CsSn0.28Ge0.72Br3 is a semiconductor with a band gap of about 2.3 eV.

Eg(CsSbS6) = 2.25 eV.